Values from experiment

[measured] FePO4 (P3121, powder, berlinite type (alpha-FePO4)): unit cell = a = 5.027 Å, c = 11.25 Å
[measured] BH13C6NF3 (P212121, 143 K): unit cell = a = 5.825 Å, b = 11.173 Å, c = 12.462 Å, 8.45 Å³ per atom
[measured] AgPdF6 (P-1, powder): unit cell = a = 5.023 Å, b = 5.085 Å, c = 9.976 Å
[measured] C7H3NO10U2 (P-1, 298 K): unit cell = 13.38 Å³ per atom
[measured] KCuO2 (Cmcm, powder): unit cell = b = 11.686 Å
[measured] Li2Co(SO4)2 (P21/c, powder): unit cell = a = 4.979 Å, b = 8.111 Å, c = 8.783 Å
[measured] AgBiP2Se6 (R-3, powder): unit cell = a = 6.644 Å, c = 39.636 Å
[measured] Sm3Si2ClO8 (Pnma): unit cell = a = 7.017 Å, b = 18.008 Å, c = 6.266 Å, 14.14 Å³ per atom
[measured] CsUAgSe3 (Cmcm, 153 K): unit cell = a = 4.219 Å, b = 15.661 Å, c = 10.844 Å, 29.85 Å³ per atom
[measured] MnGa2S4 (I-4): unit cell = a = 5.46 Å
[measured] Mg0.9Ti1.1N2 (Fm-3m, 75 nm): unit cell = a = 4.27 Å
[measured] AgSC6H4F (Cmce, powder, orthorhombic layered, 298 K): unit cell = a = 6.023 Å, b = 7.262 Å, c = 29.52 Å
[measured] CuH3C5SNCl (P21/c, 293 K): unit cell = 12.50 Å³ per atom
[measured] Na3FeO3 (P21/c): unit cell = a = 5.799 Å, b = 12.659 Å
[measured] N2H14CoC4O6Cl2 (P21/c, 293 K): unit cell = 9.65 Å³ per atom
[measured] CsV3Se2O12 (P63, 298 K): unit cell = a = 7.161 Å, c = 11.618 Å, 14.33 Å³ per atom